## Ba3CeRu2O9 (P63/mmc, with the Ru dimers in a nonmagnetic singlet state, at a low temperature, by magnetic susceptibility and neutron diffraction, on a polycrystal)
Measured results
magnetic order: none